Energy gap
- Ge0.825Sn0.175: 0.38 eV
- Cu0.665Ga0.635Ge0.36S2: 2.28 eV